The accepted value for the band gap of ZnTiO3 is around 3.1 eV.

TiTe2 has no band gap: it is a metal.

Rb3Ti3P5O20 has a band gap of about 3.54 eV.

MgTi2O5 is a wide-gap material with a band gap of 3.6 eV.